Laboratory data

When C4H4ON4 (P21/c, 293 K) is measured, the unit cell is 11.82 Å³ per atom.